Laboratory data

composition, source, value [Cr fraction x on the Mn site]
"MnPt3 (Pm-3m, film, 295 K): Approximate Cr fraction x in ordered Mn(1-x)Cr(x)Pt3 at which the room-temperature saturation magnetization, falling from that of MnPt3 as Cr is added, reaches almost zero before rising again (Cr moments antiparallel to Mn)", lab-measured, 0.58